Band gap
- Tb2Al3Si2: 0 eV
- KTbSe4: 1.65 eV
- Tc: 0 eV
- ThTc2: 0 eV
- Be22Tc: 0 eV
- SnSe0.9Te0.1: 0.76 eV
- Rb2Te: 3.3 eV
- CuTeCl: 1.4 eV
- GaTe0.65Se0.35: 1.8 eV
- Bi2Te2S: 0.22 eV